La4Sb3 is a metallic conductor, and has no band gap. KSbP2S6 has a band gap of approximately 2.9 eV. Sb2Te3 is a narrow-gap material with a band gap of 0.3 eV. The conduction band of InAs0.4Sb0.6 lies 0.1 eV above its valence band.